Another example is NaEr(MoO₄)₂, with an energy gap of about 3.69 eV. ErPd₂Sn has no energy gap: it is a metal. Er₂Al₃Si₂ is a metal (E_g = 0 eV). ErV₂BiO₈'s energy gap is about 2.63 eV.